The bandgap of IrSb2 is around 0.98 eV.

The bandgap of sodium iridate is 0.42 eV.

What is the bandgap of SrIrO3? It has none, as it is a metal.

For Ir2Sc, the bandgap is zero.

CeIrSn is metallic, so its bandgap is 0 eV.

Iridium disulfide is a semiconductor whose bandgap is 0.9 eV.